What is the band gap of Cu2ZnSnS1.84Se2.16? It is approximately 1.27 eV.

In2O3(ZnO)3 is a semiconductor with a band gap of around 2.6 eV.

LaZn is a metal (E_g = 0 eV).

What is the band gap of Zn2Te3O8? It is approximately 3.75 eV.

The band gap of MgZn5 is 0 eV, as it is metallic.

ZnGa2Te4 is a semiconductor. Its band gap is approximately 1.35 eV.